| Material | E_g (eV) |
|---|---|
| C₁₄H₁₀ | 3.9 |
| SiC (α) | 3.0 |
| MoC0.5 | 0 |
| C (diamond) | 5.47 |